Cu3GdS3
Band gap: 1.62 eV

PbS3Ta
Band gap: 0 eV

nonacobalt octasulfide
Band gap: 0 eV

BaCoSO
Band gap: 1.3 eV